For LaMg6Ga6S16, E_g = 3.0 eV.

It takes about 2.39 eV to lift an electron across the band gap of La2CrO6.

The band gap of LaZn is 0 eV, as it is metallic.

LaPd3 is a metal (E_g = 0 eV).

LaCuOTe's band gap is around 2.31 eV.

La5Ge3 is a metallic conductor, and has no band gap.